Sodium antimony disulfide possesses a band gap of around 1.73 eV. The conduction band of manganese phosphorus trisulfide lies 3.0 eV above its valence band.